The band gap of Lu0.5Er0.5VO4 is about 3.68 eV.

Lu2NiMnO6 is characterized by a band gap of 1.56 eV.